By experiment, one obtains for Cs4PbBr6 (R-3c, powder, diffuse reflectance, 295 K) an optical gap of 3.6 eV.
Measurements on Sr2CuO3 (Immm, roughly, the absorption edge, at an unstated temperature) yield an optical gap of 1.5 eV.
By experiment, one obtains for CsPb2Cl1.77Br3.23 (I4/mcm, diffuse reflectance onset) an optical gap of 3.91 eV.
Measurements on Cs2AgBiCl6 (Fm-3m, UV-vis absorption) yield an optical gap of 2.61 eV.
Measurements on Cs2AgBiBr6 (Fm-3m, an indirect gap, at room temperature, from the optical absorption onset) yield an optical gap of 1.87 eV.
By experiment, one obtains for WS1.4Se0.6 (R3m, film, 1 layer, micro-photoluminescence peak, 295 K) an optical gap of 1.81 eV.
By experiment, one obtains for Y2NiMnO6 (P21/c, assuming direct allowed transitions, at an unstated temperature, from a Tauc plot of absorption, on a polycrystal with some impurity phases) an optical gap of 1.68 eV.
Measurements on Cs4Cd(BiCl6)2 (R-3m, powder, diffuse reflectance) yield an optical gap of 3.2 eV.
Measurements on WS1.54Se0.48 (P63/mmc, film, 1 layer, optical absorption edge) yield an optical gap of 1.79 eV.
Measurements on LaH2.9 (Fm-3m, film, fit of optical transmission edge) yield an optical gap of 1.87 eV.
Measurements on K2Sn(AsS3)2 (P-3, at an unstated temperature, by diffuse reflectance, on a powder) yield an optical gap of 1.89 eV.
By experiment, one obtains for Ag2CrO4 (Pnma, at room temperature, by optical absorption, on a single crystal) an optical gap of 1.8 eV.